| Material | Band gap (eV) |
|---|---|
| RuSb2 | 0.3 |
| Ru2YZn20 | 0 |
| Ru2Ge3 (high-temperature) | 0.34 |
| B4Ru4Y | 0 |
| RuS1.95 | 1.36 |
| YRu2B2C | 0 |
| Pr2Ru2O7 | 0.25 |
| Sr(RuO3)2 | 0.4 |
| Ru7B3 | 0 |
| La3Ru8B6 | 0 |